The band gap of PtCo is 0 eV, as it is metallic. CoLa₃ is a metal ($E_g$ = 0 eV). CoTe₂ is metallic, so its band gap is 0 eV. For CoSn₃, the band gap is zero. CoLu₃ has no band gap: it is a metal. Co₂Si is a metal ($E_g$ = 0 eV).